It takes around 1.78 eV to lift an electron across the band gap of Bi4BrI3O4. What is the band gap of strontium monoxide (SrO)? It is about 5.8 eV.